Band gap
- V3Ni: 0 eV
- V4O7: 0.15 eV
- VAl3: 0 eV
- ScVO4: 3.49 eV
- CrVO4: 2.6 eV
- TlV6S8: 0 eV
- Zn3V2TeO10: 2.96 eV
- Ba2V2O7: 3.09 eV
- ScV0.1P0.9O4: 4.24 eV
- Pb2VO2(SeO3)2Cl: 2.41 eV